| composition | unit cell, experimental |
|---|---|
| MgWO4 (P2/c, 293 K) | a = 4.688 Å |
| ScGa3 (Pm-3m) | a = 4.095 Å, 17.17 Å³ per atom |
| TlC4O2N2H3S (P2/c, 300 K) | 12.48 Å³ per atom |
| MoH10C4Se2Cl3O (P21/c, 105 K) | 13.47 Å³ per atom |
| GdCu (Pm-3m) | a = 3.502 Å |
| Lu3InN (Pm-3m) | a = 4.672 Å, 20.39 Å³ per atom |
| TiCr(BIr)2 (P-62m) | a = 8.55 Å |
| ZnAs (Pbca, 100 K) | a = 5.661 Å, b = 7.277 Å, c = 7.56 Å, 19.46 Å³ per atom |